Experimental results

[lab-measured] YB6 (Pm-3m): Slope dTc/dp of the superconducting transition temperature with hydrostatic pressure, linear fit from 0 to 47 kbar (negative means Tc falls under compression; Tc is 7.5 K at ambient pressure): value = -0.044 K/kbar
[lab-measured] Er (P63/mmc): change of the melting point per unit of pressure, dT/dP (negative: pressure lowers it), approximate initial slope from exploratory measurements: value = 15 K/kbar
[lab-measured] HgBr (I4/mmm): Size of the shift of Hg2Br2's tetragonal-to-orthorhombic ferroelastic transition temperature (144 K when unstressed) per kbar of applied stress; the source doesn't say whether the stress is hydrostatic or uniaxial: value = 46.8 K/kbar
[lab-measured] CrB2 (P6/mmm): Slope dTN/dP of the Néel temperature (itinerant antiferromagnetic order, TN about 87 K at ambient pressure) under hydrostatic pressure up to 2 kbar; positive means TN rises on compression. The uncertainty is ±0.1 K/kbar, so the slope is zero within error: value = 0.1 K/kbar
[lab-measured] Ag (Fm-3m): change of the melting point per unit of pressure, dT/dP (negative: pressure lowers it), initial slope of a curve followed to about 40 kbar, without a pressure correction to the thermocouple: value = 5.87 K/kbar
[lab-measured] Lu (P63/mmc): change of the melting point per unit of pressure, dT/dP (negative: pressure lowers it), approximate initial slope from exploratory measurements: value = 8.5 K/kbar
[lab-measured] NiS (P63/mmc): Slope with hydrostatic pressure (up to 7 kbar) of the first-order antiferromagnetic ordering temperature of NiAs-type NiS, which is also its semiconductor-to-metal transition (230 K at atmospheric pressure in this sample); negative means pressure lowers the transition temperature; uncertainty 0.3 K/kbar: value = -6 K/kbar
[lab-measured] GaSb (F-43m): change of the melting point per unit of pressure, dT/dP (negative: pressure lowers it), from a melting curve followed to some tens of kbar: value = -5 K/kbar